PbMo6Se8 is a metallic conductor, and has no gap. For AlBMo, the gap is zero.